K₂Cu₂ThS₄
Bandgap: 2.17 eV

CuTaO₃
Bandgap: 2.23 eV

BaCu₂S₂
Bandgap: 2.3 eV

Cu₂ZnSnSe₄
Bandgap: 1.0 eV

Cu₂Ga₄Te₇
Bandgap: 1.04 eV

Cu₂Te
Bandgap: 1.04 eV